Values from experiment

## Mg2SiO4 (Pnma): Zero-pressure slope with hydrostatic pressure of forsterite's longitudinal elastic constant along the 4.76 A axis (c11 in Pbnm, c33 in Pnma); positive means stiffening
Lab-measured results
value: 7.22 GPa/GPa

## Mg2SiO4 (Pnma): Zero-pressure slope with hydrostatic pressure of forsterite's elastic constant coupling the 4.76 A and 10.20 A axes (c12 in Pbnm, c13 in Pnma); positive means it rises
Lab-measured results
value: 3.59 GPa/GPa

## NaF (Fm-3m, powder): First pressure derivative of the isothermal bulk modulus of rock-salt NaF, dK/dP, at 295 K and ambient pressure (K0 = 46.79 GPa), from a fourth-order Birch-Murnaghan fit to data up to 25 GPa; positive means it stiffens under compression
Lab-measured results
value: 5.72 GPa/GPa

## P3N5 (Imm2, powder): Pressure derivative of the bulk modulus, dB/dP, of gamma-P3N5 under quasi-hydrostatic compression (not biaxial strain) from 0 to 32.6 GPa at room temperature, fitted with B0 = 116 GPa; positive means stiffening under compression
Lab-measured results
value: 6.6 GPa/GPa

## Co (P63/mmc): Pressure derivative K0' = dK/dP of the bulk modulus of hcp Co at zero pressure, from the experimental equation of state (positive: stiffens under compression)
Lab-measured results
value: 3.6 GPa/GPa

## BaClF (P4/nmm, 298 K): Pressure derivative of the bulk modulus, dB/dP (positive: stiffens under compression), from elastic constants measured at 298 K under hydrostatic pressure up to 0.3 GPa
Lab-measured results
value: 5.8 GPa/GPa

## Ga2O3 (C2/m): Pressure derivative of the bulk modulus, dK/dP at zero pressure, of monoclinic beta-Ga2O3 (positive = stiffens under compression), from a Birch-Murnaghan fit with K0 = 199(6) GPa; quasihydrostatic compression in nitrogen
Lab-measured results
value: 3.1 GPa/GPa

## Zr (P63/mmc): Hydrostatic pressure derivative dC13/dP of the adiabatic elastic constant C13 of hcp Zr, linear up to 4.7 kbar (positive = stiffens under compression)
Lab-measured results
value: 4.25 GPa/GPa